By experiment, one obtains for C7H8ClNO6 (P-1, 223 K) a unit cell of 9.93 Å³ per atom.

By experiment, one obtains for La5AgPb3 (P63/mcm) a unit cell of a = 9.774 Å, c = 6.89 Å.

Measurements on RbIO4 (I41/a, 297 K) yield a unit cell of a = 5.91 Å.

Measurements on LiH9C4N2O5 (Pna21, 293 K) yield a unit cell of a = 7.282 Å, b = 6.963 Å, c = 15.186 Å, 9.17 Å³ per atom.